Some typical values of the band-gap energy are 2.43 eV for Tm2S3, 3.66 eV for Lu0.5Tm0.5VO4, 0.3 eV for TmTe, 0.09 eV for TmSbPd, 0 eV for UIr3 and 0 eV for UBe13.